What is the band gap of PbBi2Se4? It is 0.32 eV. Pd3Bi2Se2 is a metallic conductor, and has no band gap. For CaBi4Ti4O15, the band gap is approximately 3.36 eV. Bi2TeSe2 possesses a band gap of approximately 0.25 eV.